Table 8. Band-gap energy of some solids
Material	Eg (eV)
C24H66N6O3Bi3I17	1.59
Bi2YO4Cl	2.5
Ti0.96Cu0.04O2	3.06
bismuthyl bromide	2.75
Bi2GaNbO7	2.75
BaZn(TeO3)Cl2	4.48